| Compound | Band gap (eV) |
|---|---|
| KSnAs | 0.65 |
| Ga2.5As1.5Se1.5 | 1.6 |
| Ga2.25As0.75Se2.25 | 1.7 |
| As0.72P0.28 | 0.17 |